Values from experiment

compound & method & unit cell \\
\hline
NaScB2O5 (P21/c, 293 K) & experiment & 11.06 Å³ per atom \\
VTe2 (P-3m1, nanostructure) & experiment & a = 3.64 Å \\